With a band gap of 3.0 eV, K2Zn3Se4 is a semiconductor. Tantalum triselenide is a metal (Eg = 0 eV). What is the band gap of Cs2ZnSn3Se8? It is approximately 2.12 eV. Indium monoselenide (InSe) is a semiconductor with a band gap of 1.25 eV. PbS0.5Se0.5 exhibits a band gap of 0.33 eV. (TaSe4)2I is a narrow-gap material with a band gap of about 0.26 eV.